The energy gap is 0 eV for B₂Ru₃Th, 0 eV for ThNi₂Al₃, 1.65 eV for ThSeO and 0 eV for Rh₃Th₇.